Rb3Ta2AsS11 exhibits a forbidden gap of about 2.21 eV. The forbidden gap in Rb6Ta4S25 amounts to 2.35 eV. What is the forbidden gap of Rb3Cu8S6? It has none, as it is a metal. RbSnAsS5 is characterized by a forbidden gap of around 2.07 eV. K3Rb3Zn4Sn3Se13 possesses a forbidden gap of 2.6 eV. Rb2TiCu2S4 has a 2.19 eV forbidden gap. RbAgSe4's forbidden gap is around 1.58 eV. RbCu2VS4 has a 1.45 eV forbidden gap. The accepted value for the forbidden gap of Rb2SnCl6 is 4.42 eV. RbCuZrSe3 possesses a forbidden gap of 0.95 eV.